Gap
- HfS0.51Se1.49: 1.35 eV
- Rb₂MnP₂Se₆: 2.41 eV
- BaGa₂SiSe₆: 2.88 eV
- indium(II) selenide: 1.25 eV